For TmSbPd, $E_g$ = 0.09 eV.

For TmVO4, the gap is around 3.7 eV.

Tm2Fe3Si5 has no gap: it is a metal.

What is the gap of Tm? It has none, as it is a metal.

What is the gap of Tl7Sb2? It has none, as it is a metal.

TlSbP2S6 is a semiconductor with a gap of approximately 2.34 eV.